$E_g$(Cs2CdSn3Se8) = 2.16 eV.

The accepted value for the band gap of BaCdGeSe4 is 1.77 eV.

It takes around 0.75 eV to lift an electron across the band gap of CeCd3P3.

What is the band gap of cadmium thioaluminate? It is 4.2 eV.

Al2CdSe4 exhibits a band gap of 2.95 eV.

Ca2CdAs2 is a semiconductor. Its band gap is 1.0 eV.

CdSnSCl2 is a semiconductor whose band gap is 2.87 eV.

The valence and conduction bands of K2Au4CdS4 are separated by 2.79 eV.

Cd0.45Mg0.55Se is a semiconductor whose band gap is around 2.82 eV.

Another example is ZnCd3O4, with a band gap of 2.8 eV.